La2Mo3O12 has a 3.6 eV band gap. CaLa4Ti4O15 is a wide-gap material whose band gap is 3.79 eV. LaRu4P12 is a metal, with no band gap. LaBS3 and BaLa2Ti3O10 have band gaps of 3.18 and 3.33 eV, respectively. La3Ni4Si4 has a band gap of 0 eV. It is a metal.